V2PO5 has a 0.48 eV energy gap.

Vanadium arsenide (VAs) has an energy gap of 0 eV. It is a metal.

Lithium orthovanadate's energy gap is around 3.87 eV.

For vanadium aluminium carbide, the energy gap is zero.

U3F12(H2O) exhibits an energy gap of 3.8 eV.

UPt2 has no energy gap: it is a metal.

The energy gap of CoU6 is 0 eV, as it is metallic.

UTl3 is a metal (E_g = 0 eV).

UIr2 is a metallic conductor, and has no energy gap.

AlNiU has no energy gap: it is a metal.